Ta2Si has no band gap: it is a metal. Y5Si3 has no band gap: it is a metal. LaIr2Si2 is metallic, so its band gap is 0 eV. Co2Si has no band gap: it is a metal.